Bi2InNbO7
Band-gap energy: 2.7 eV

samarium dititanate (Sm2Ti2O7)
Band-gap energy: 3.5 eV

zirconium tungstate (ZrW2O8)
Band-gap energy: 4.0 eV

Eu2MnGe2S6O
Band-gap energy: 2.34 eV

gadolinia
Band-gap energy: 5.3 eV

strontium yttrium oxide (SrY2O4)
Band-gap energy: 6.1 eV